Ni₃Mn is metallic, so its band gap is 0 eV.

NdNiO₃ is known to have a band gap of approximately 0.2 eV.

For NiSc₂, the band gap is zero.

NiZr is a metallic conductor, and has no band gap.

CeNi₂Ge₂ has no band gap: it is a metal.

It takes 0.22 eV to lift an electron across the band gap of MgTi(NiSb)₂.